Table 1. Band gap of some solids
Material	$E_g$ (eV)
MgWO₄	4.06
BiTaO₄	2.7
Cu₂O	2.1
Ni₂Mo₃O₈	1.7
ThO₂	5.75
BiMn₂O₅	1.2